Band gap
- Ca3SiO: 0.87 eV
- Ca3AlSb3: 0.65 eV